Take the energy gap of strontium tetraborate (SrB4O7) to be about 10.33 eV.

The energy gap of Mg10Ir19B16 is 0 eV, as it is metallic.